SrBi2O6
Bandgap: 1.93 eV

Sr2GaNbO6
Bandgap: 3.8 eV

SrGa2S4
Bandgap: 4.4 eV

Sr2ZnCu2(SeO)2
Bandgap: 2.16 eV

SrC6
Bandgap: 0 eV

Na2SrSnS4
Bandgap: 3.12 eV

SrCuO2
Bandgap: 1.42 eV

SrFBiS2
Bandgap: 1.07 eV

Li2SrTa2O7
Bandgap: 3.9 eV

Sr2PbO4
Bandgap: 1.75 eV